LaRhGe3 is metallic, so its energy gap is 0 eV. LaNi2Cu3 is a metallic conductor, and has no energy gap.